Table 9. Band gap of some solids
Material	Eg (eV)
Tl2Mn2O7	1.6
AgGaO2 (β)	2.18
NiAl2O4	3.34
CrVO4	2.6
Na2CaV4O12	2.92
Ba2LaBiO6	1.6